The band gap is 4.9 eV for gadolinium stannate (Gd2Sn2O7) and 7.08 eV for gadolinium aluminum borate.